Ba2SnSe3F2
Energy gap: 2.49 eV

BaBiBS4
Energy gap: 2.34 eV

Ba2BiInSe5
Energy gap: 1.4 eV

BaFe2As2
Energy gap: 0 eV